Reported measurements

As measured, InSb (F-43m) is found to have an elastic constant C12 of 37.9 GPa.
Fe4.94Ni7.06 (Fm-3m) was studied experimentally, and its elastic constant C12 equals 151 GPa.